Consider CsPbBrCl2, which has a band gap of 2.88 eV.

With a band gap of 2.42 eV, CsSnBr0.99Cl2.01 is a semiconductor.

CsZnLaTe3's band gap is about 2.12 eV.

Cs2SnGeBr6 is a semiconductor. Its band gap is 1.9 eV.